Reported measurements

Researchers measured Cu1.92O0.90N0.18 (Pn-3m, film, Tauc plot (direct allowed)) and found that its optical gap is 2.3 eV.